Some typical values of the forbidden gap are 2.33 eV for Pb3.0SBr2.6I1.5, 0 eV for PbSb, 0.34 eV for PbTe0.45Se0.35S0.2, 1.92 eV for PbBi2O6, 1.5 eV for AgPbSbS3, 2.39 eV for TlPb2Br0.5I4.5, 2.37 eV for PbGa2GeS6, 0 eV for AuPb2, 2.35 eV for Ga4Pb4GeS12 and 3.08 eV for PbGa4S7.